| Material | Band gap (eV) |
|---|---|
| Zr2SC | 0 |
| Fe0.17ZrSe2 | 0.43 |